Zn2BHO4
Gap: 5.33 eV

Cu5Zn8
Gap: 0 eV

Bi2ZnOB2O6
Gap: 3.03 eV

zinc iodate (Zn(IO3)2)
Gap: 3.9 eV

MnZnTe2
Gap: 2.0 eV

Cs2ZnGe3S8
Gap: 3.32 eV

zinc telluride (ZnTe)
Gap: 2.26 eV

MgZn
Gap: 0 eV

zinc diarsenide
Gap: 0.92 eV

Cd0.37Zn0.63Se
Gap: 2.23 eV